Cd0.9Be0.1Te
Band gap: 1.72 eV

CdSnP2
Band gap: 1.17 eV

K2CdSnS4
Band gap: 2.2 eV

CsCdBr3
Band gap: 4.1 eV

K2Cd2Te3
Band gap: 1.93 eV

Cd0.9716Zn0.0284Te
Band gap: 1.53 eV

Ca2CdAs2
Band gap: 1.0 eV

CdCr2Se4
Band gap: 1.3 eV

Cu2CdGeSe4
Band gap: 1.2 eV

Rb2CdP2Se6
Band gap: 2.58 eV